| Material | Energy gap (eV) |
|---|---|
| LaCrSb3 | 0 |
| Cr23C6 | 0 |